Some typical values of the band gap are 2.21 eV for Cd4P2Cl3 and 6.4 eV for cadmium(II) chloride.